Y₃GaO₆ is an insulator whose band gap is 5.49 eV. It takes approximately 3.27 eV to lift an electron across the band gap of Sr0.95Ti0.95Cu0.05O3.